Table 2. Band-gap energy of some solids
Material	$E_g$ (eV)
Ti0.96Cu0.04O2	3.06
BaTi(PO4)2	3.8